Take the band gap of Mg2Ge0.4Si0.6 to be about 0.75 eV.

Ba₃SiSe₅ exhibits a band gap of about 2.58 eV.

La₅Si₃ has a band gap of 0 eV. It is a metal.

The conduction band of CdSiP₂ lies 2.2 eV above its valence band.

PrSi₂ is a metal ($E_g$ = 0 eV).

SiB₃'s band gap is 2.0 eV.

Ir₃Si₅Y₂ is a metal, with no band gap.

$E_g$(Si0.068Ge0.916Sn0.016) = 0.71 eV.

The conduction band of Tl₂SiSe₃ lies about 2.1 eV above its valence band.

LaRhSi₃ has a band gap of 0 eV. It is a metal.